SnSe0.7Te0.3 and SnS1.4Se0.6 have gaps of 0.64 and 1.65 eV, respectively. K₂ZnSn₂Se₆ is a semiconductor. Its gap is 1.71 eV. CdSnSBr₂'s gap is about 2.72 eV.